FeAs₂
Band-gap energy: 0.2 eV

K₂Fe₄O₇
Band-gap energy: 1.44 eV

LaBiFe₂O₆
Band-gap energy: 2.17 eV

LaFeSiH
Band-gap energy: 0 eV

Fe(IO₃)₃
Band-gap energy: 2.1 eV

Ca₂FeClO₃
Band-gap energy: 2.19 eV

Cs₂FeAgCl₆
Band-gap energy: 1.55 eV

Fe₂P
Band-gap energy: 0 eV

FeTa₃S₆
Band-gap energy: 0 eV

SrFe₄Sb₁₂
Band-gap energy: 0 eV